Rb₂Hg₆S₇
Band gap: 1.55 eV

Li₂HgGeSe₄
Band gap: 2.27 eV

Cd0.2595Hg0.7405Te
Band gap: 0.16 eV

CaHg₅
Band gap: 0 eV